Laboratory data

[experimental] Mg2SiO4 (Pnma, 295 K): Poisson's ratio = 0.24
[experimental] Tb (P63/mmc, polycrystal, 295 K): Poisson's ratio = 0.26
[experimental] PbTe (Fm-3m): Poisson's ratio = 0.26
[experimental] Er (P63/mmc): Poisson's ratio = 0.24
[experimental] NaBr (Fm-3m, 300 K): Poisson's ratio = 0.27
[experimental] MgO (Fm-3m): Poisson's ratio = 0.18
[experimental] C (Fd-3m): Poisson's ratio = 0.069
[experimental] RbF (Fm-3m, 298.15 K): Poisson's ratio = 0.28
[experimental] CsCl (Pm-3m): Poisson's ratio = 0.26
[experimental] Cu (Fm-3m): Poisson's ratio = 0.36
[experimental] Yb2Si2O7 (C2/m): Poisson's ratio = 0.31
[experimental] NbSi2 (P6222, 295 K): Poisson's ratio = 0.18
[experimental] Ag (Fm-3m, polycrystal, 295 K): Poisson's ratio = 0.37
[experimental] SnGe3Te4 (R3m): Poisson's ratio = 0.29
[experimental] TiNbCN (Fm-3m): Poisson's ratio = 0.22
[experimental] Ti3AlC2 (P63/mmc, 295 K): Poisson's ratio = 0.2
[experimental] NbC0.964 (Fm-3m, 296 K): Poisson's ratio = 0.23